K2Ti6O13 has a gap of 3.5 eV.

The conduction band of Ca3SiO lies around 0.87 eV above its valence band.